{"formula": "NdFeAsO (P4/nmm, an average, above the ordering of the Nd moments, at 25 K, by Mössbauer spectroscopy, on a polycrystal, for Fe)", "source": "measured", "hyperfine field [T]": 5.3}
{"formula": "FeHO2 (Pnma, roughly, at 4.2 K, by Mössbauer spectroscopy, on a well-crystallised sample, for Fe)", "source": "measured", "hyperfine field [T]": 50.6}
{"formula": "EuZn2As2 (P-3m1, at 4.2 K, by Mössbauer spectroscopy, for Eu)", "source": "measured", "hyperfine field [T]": 28.2}
{"formula": "FeF3 (R-3c, at 4.2 K, by Mössbauer spectroscopy, for Fe)", "source": "measured", "hyperfine field [T]": 61.81}
{"formula": "YFeO3 (Pnma, at 77 K, by Mössbauer spectroscopy, on a powder, for Fe)", "source": "measured", "hyperfine field [T]": 55.2}
{"formula": "EuCo2P2 (I4/mmm, at 1.6 K, by zero-field NMR, on a powder, for Co)", "source": "measured", "hyperfine field [T]": 1.13}
{"formula": "Sm (R-3m, at the hexagonal sites, at 3 K, by nuclear forward scattering, on a polycrystalline foil, for Sm)", "source": "measured", "hyperfine field [T]": 344}